Some typical values of the band gap are 1.5 eV for distrontium copper trioxide (Sr₂CuO₃), 0.29 eV for Cu2.95SbSe4, 0 eV for LaNi₃Cu₂, 1.35 eV for copper selenophosphate (Cu₃PSe₄), 1.75 eV for tricopper nitride and 1.2 eV for CuTe₂Cl.